How wide is the gap in Cs3Sb0.26Bi1.74Cl9? It's 2.95 eV.

It takes 2.13 eV to lift an electron across the gap of Cs3Bi2Br4.44I4.56.

CsPb2Cl1.77Br3.23 (Eg = 3.91 eV) is a wide-gap material.

The valence and conduction bands of CsF are separated by around 9.9 eV.

The valence and conduction bands of CsBaAsS4 are separated by 2.91 eV.

CsAgPSe3's gap is about 2.55 eV.

Cs2SnCl5.6Br0.4 is a wide-gap material. Its gap is around 3.87 eV.

The gap of CsSn0.66Ge0.34Br3 is 1.9 eV.

CsSnCl2.7Br0.3 has a gap of around 2.71 eV.

The gap in Cs2HfCl6 amounts to 5.6 eV.